| compound | value [meV/%], experimental |
|---|---|
| ZrSe3 (P21/m, film, quasi-1D layered trichalcogenide, 300 K): shift rate of exciton-related peak PA1 (V1-C2 at Gamma) with uniaxial strain along b, tensile positive | 93 |
| WSe2 (P63/mmc, film, 1 layer): Shift of the A exciton energy of monolayer WSe2 per 1% of in-plane biaxial strain (tensile positive, so compression raises the energy); measured in compression from 0 to about -1.2%, with strain taken as the substrate's deformation | -120 |
| ZrSe3 (P21/m): Shift of the A exciton (lowest direct transition, near 1.75 eV, not the indirect gap) per 1% uniaxial tensile strain along the b axis [010], in a 12.8 nm flake; positive is a blueshift | 64.1 |
| MoSe2 (P63/mmc, film, 1 layer): Slope of the A-exciton energy (optical gap) of monolayer MoSe2 with in-plane biaxial strain, tensile positive, per 1% of substrate deformation. Measured in compression from 0 to about -1.2%, where the exciton moves up in energy; the purely thermal shift is subtracted. Uncertainty 4 meV/%. The magnitude is a lower bound if strain transfer is incomplete | -64 |